Some typical values of the energy gap are 3.21 eV for Lu0.5Pr0.5VO4, 0 eV for PtZr, 0 eV for GePt and 0 eV for NpPt3.